KYbSiS4 (E_g = 2.34 eV) is a semiconductor. The valence and conduction bands of KSnSb are separated by 0.54 eV. KTaO3 (perovskite) is a wide-gap material. Its band gap is 3.57 eV. KSmGeSe4 is known to have a band gap of approximately 2.2 eV. KInSn2S6 is characterized by a band gap of 2.17 eV. The conduction band of K2FeGe3Se8 lies 1.95 eV above its valence band. KSbS2 has a band gap of 1.67 eV. E_g(KNiF3) = 6.2 eV. KTiNbO5 (E_g = 3.6 eV) is a wide-gap material. Ir6In32S21 is known to have a band gap of about 1.48 eV.